Experimental results

Experiment gives KCO3 (P21/c) a unit cell of 15.44 Å³ per atom.
Experiments find that HoPt3 (Pm-3m) has a unit cell of a = 4.058 Å, 16.71 Å³ per atom.